PdGa5 is metallic, so its band gap is 0 eV.

Pd3Sn2 is metallic, so its band gap is 0 eV.